Values from experiment

## ZrO2 (P21/c)
Lab-measured results
elastic constant C23: 196 GPa

## SrCO3 (Pnma)
Lab-measured results
elastic constant C23: 52 GPa

## CaFe(SiO3)2 (C2/c, 293 K)
Lab-measured results
elastic constant C23: 86 GPa